For C7H8N2O2, E_g = 2.49 eV. Na2HC3N3O3 has a 5.06 eV bandgap. For H2, the bandgap is 15.0 eV. LaH3's bandgap is 1.87 eV.